Experimental results

As measured, Cs3Bi2Br9 (P-3m1, powder, layered vacancy-ordered triple perovskite, diffuse reflectance, 300 K) is found to have an optical gap of 2.6 eV.
C6H6 (Pbca, lowest singlet exciton) was studied experimentally, and its optical gap equals 4.7 eV.
As measured, BaCu2GeSe4 (P3121, at an unstated temperature) is found to have an optical gap of 1.9 eV.
AgNbO3 (Pbcm, roughly, at an unstated temperature, by optical absorption, on a polycrystal) was studied experimentally, and its optical gap equals 2.8 eV.